The accepted value for the band gap of VI3 is about 0.7 eV.

E_g(AgIO4) = 1.69 eV.

TlSn2I5 has a 2.14 eV band gap.

CsNiI3's band gap is 1.47 eV.

Bi4BrI3O4 is a semiconductor. Its band gap is approximately 1.78 eV.

Cs3Cu2I5 is a wide-gap material whose band gap is approximately 3.8 eV.

Going from SbI3(S8)3 to RbMoO3(IO3), the band gap rises from 2.52 eV to 3.1 eV.

The conduction band of Tm(IO3)3 lies 4.1 eV above its valence band.

For HoBi, the band gap is zero.